Bi2Te3 (R-3m, film, 68 nm, 6 K): Rise of the direct interband absorption onset at 6 K in a Bi2Te3 film with 4.5 atomic % Mn over an undoped film (doped minus undoped), attributed to Burstein-Moss filling of the conduction band rather than a wider gap by measurement -> value 950 cm-1
TiO2 (P42/mnm, powder): Raman Eg mode frequency of rutile TiO2 doped with 1.5% Sb, lowered from 448 cm-1 in the undoped sample by measurement -> value 443 cm-1
GaP (F-43m, 300 K): Frequency of the middle one of three GaP-like zone-centre TO modes seen in Ga1-xAlxP alloys (samples with x = 0.15 to 0.80); approximate, and only weakly dependent on x by measurement -> value 365 cm-1
Sc (P63/mmc): Approximate frequency of the Raman-active E2g phonon of hcp Sc at a pressure of 18.8 GPa, up from 139 cm-1 at ambient pressure by measurement -> value 150 cm-1
CdSe (F-43m): Frequency of the dominant Zn-Se TO phonon (middle of three TO modes) in zincblende Cd1-xZnxSe at x = 0.83 by measurement -> value 202 cm-1
CaSe (Fm-3m): Photon energy of the A excitation band (1S0 to 3P1, 6s2 to 6s6p) of Bi3+ dopants in CaSe, an absorption that Bi adds below the host's band edge; Bi amount not stated by measurement -> value 22100 cm-1
WSe2 (P63/mmc, film, 1 layer, 5 K): Raman frequency of the upper of the two peaks into which the out-of-plane A1' mode of monolayer WSe2 (250 cm-1 without Te) splits when 4% of the Se is replaced by Te, at 5 K by measurement -> value 253 cm-1
MgSiO3 (Pnma, polycrystal): Approximate wavenumber above which absorption rises steeply in Mg0.94Fe0.06SiO3 perovskite at ambient pressure, probably O to Fe3+ charge transfer and not the host's band edge (scattering may contribute) by measurement -> value 20000 cm-1
FePSe3 (R-3, nanostructure, 4 layers, 4 K): Zero-field zone-centre antiferromagnetic magnon frequency of four-layer FePSe3 (zigzag order), with the coupling to phonons taken out; 2.2 cm-1 lower than the 115.4 cm-1 of a 96 nm flake by measurement -> value 113.2 cm-1
BaLiF3 (Pm-3m): Activation energy (barrier height, positive) for non-radiative decay of the Co2+ 4T2 excited state to the 4T1 ground state, in BaLiF3 with 0.05 mol% Co on octahedral sites; uncertainty 38 cm-1 by measurement -> value 599 cm-1
CdSe (F-43m): Frequency of the Cd-Se TO phonon (lowest of three TO modes) in zincblende Cd1-xZnxSe at x = 0.925 by measurement -> value 193.5 cm-1
InN (P63mc, film): E2(high) Raman frequency of an InN(0001) film under a compressive in-plane biaxial strain of -0.273% (tensile positive, relative to a = 3.5377 A). This is the frequency itself, not a shift; it rises with in-plane compression by measurement -> value 491.8 cm-1
AgSbTe2 (P4/mmm, powder): Frequency of the higher of the two Raman modes of AgSbTe2 assigned to the cation-ordered R-3m structure (the P4/mmm structure has no Raman-active mode) by measurement -> value 149.1 cm-1
NaCl (Fm-3m, 4.2 K): Frequency of the second lowest (a weak line) of five far-infrared resonant modes assigned to F-F pairs in NaCl with 1.8 mol% of Cl replaced by F, at 4.2 K (an absolute frequency, not a shift) by measurement -> value 38 cm-1
HfN (Fm-3m): Raman peak of the optical (nitrogen) phonon band, which follows the phonon density of states, under 32 GPa of compression without a pressure medium; up from 521 cm-1 at zero pressure by measurement -> value 576 cm-1
CdSe (F-43m, 300 K): Main TO phonon frequency of zincblende Cd1-xZnxSe at x = 0.94 (205.4 cm-1 in pure ZnSe; it rises with Zn content) by measurement -> value 203.3 cm-1